Laboratory data

- CsMnFeF6 (Fd-3m): unit cell (lab-measured) a = 10.546 Å
- LiSnAu (P63/mmc): unit cell (lab-measured) a = 4.671 Å, c = 6.037 Å, 19.01 Å³ per atom
- AgH5C4N2 (P21/c, 293 K): unit cell (lab-measured) 8.44 Å³ per atom
- BaSm2PdO5 (P4/mbm): unit cell (lab-measured) a = 6.667 Å, c = 5.88 Å
- Na2Ca2C3O9 (Amm2): unit cell (lab-measured) a = 4.947 Å, b = 11.032 Å, c = 7.108 Å, 12.12 Å³ per atom
- NaAsF6 (R-3, powder): unit cell (lab-measured) a = 5.336 Å, c = 13.979 Å
- Cu2H3ClO3 (P21/m): unit cell (lab-measured) a = 5.717 Å, b = 6.126 Å, c = 5.636 Å
- K3Cu2F7 (I4/mmm): unit cell (lab-measured) a = 4.156 Å, c = 20.52 Å, 14.77 Å³ per atom
- CeGa3Cu (I4mm, 293 K): unit cell (lab-measured) a = 4.249 Å, c = 10.437 Å, 18.84 Å³ per atom
- P2Pb3O8 (C2/c): unit cell (lab-measured) 13.72 Å³ per atom
- Y3Sc2Al3O12 (Ia-3d): unit cell (lab-measured) a = 12.271 Å, 11.55 Å³ per atom
- YNi3Al9 (R32, ordered ErNi3Al9 type, rhombohedral, hexagonal setting): unit cell (lab-measured) a = 7.284 Å, c = 27.4 Å